SrSO4 (Pnma) was studied experimentally, and its static permittivity equals 11.5.

Al0.68Sc0.32N (P63mc, in the basal plane) was studied experimentally, and its static permittivity equals 16.9.